Going from ThSO to strontium hexaaluminate (SrAl12O19), the band gap rises from 2.22 eV to 7.6 eV. SrCu2O2 is a wide-gap material with a band gap of 3.3 eV. For Ga4B2O9, the band gap is 4.46 eV.